How wide is the band gap in AgPbSbS3? It's 1.5 eV.

The valence and conduction bands of RbPb2Br4I are separated by around 2.94 eV.

Pb0.975Na0.025Se0.5S0.25Te0.25 (Eg = 0.28 eV) is a narrow-gap material.

How wide is the band gap in La2PbSe4? It's around 1.26 eV.

What is the band gap of PbIn6Te10? It is around 1.08 eV.

CsPbBr1.8Cl1.2 is a semiconductor with a band gap of approximately 2.53 eV.